Some typical values of the band gap are 0 eV for SrPb₃, 3.54 eV for Sb₂PbO₆, 4.3 eV for lead(II) selenate and 0 eV for Pb₃Y.